In₃GaAs₄ is known to have an energy gap of 0.57 eV. Consider Bi₂GaNbO₇, which has an energy gap of approximately 2.75 eV.